{"formula": "EuTiO3 (Pm-3m, cubic perovskite, 370 K)", "source": "lab-measured", "elastic constant C11 [GPa]": 309.8}
{"formula": "Y3Al5O12 (Ia-3d)", "source": "lab-measured", "elastic constant C11 [GPa]": 333.2}
{"formula": "KMgF3 (Pm-3m, 298 K)", "source": "lab-measured", "elastic constant C11 [GPa]": 138.5}
{"formula": "Cu (Fm-3m, 295 K)", "source": "lab-measured", "elastic constant C11 [GPa]": 169.1}
{"formula": "TeO2 (P43212, 303 K)", "source": "lab-measured", "elastic constant C11 [GPa]": 55.75}
{"formula": "Se (P3121)", "source": "lab-measured", "elastic constant C11 [GPa]": 19.8}
{"formula": "Ti5Si3 (P63/mcm, hexagonal Ti5Si3, 298 K)", "source": "lab-measured", "elastic constant C11 [GPa]": 285}